The valence and conduction bands of CuSe₃Br are separated by about 2.0 eV.

GeS0.63Se0.37 has a band gap of around 1.42 eV.